Cs2PbI2Cl2
Energy gap: 3.04 eV

Nd3WO6Cl3
Energy gap: 3.66 eV